Table 8. Band gap of some solids
Material	$E_g$ (eV)
Cs2InP2S7	3.24
titanium trisulphide	1.07
Cu3ScS3	1.86
NaInSnS4	2.4
InGaS3	2.73
SrNdCuS3	1.94